UPdSn is metallic, so its bandgap is 0 eV.

UCoGe is metallic, so its bandgap is 0 eV.

The accepted value for the bandgap of U3Bi4Ni3 is around 0.1 eV.

C2RhU2 is metallic, so its bandgap is 0 eV.

Urania (UO2) is a semiconductor with a bandgap of around 2.1 eV.

UGa5Ni is metallic, so its bandgap is 0 eV.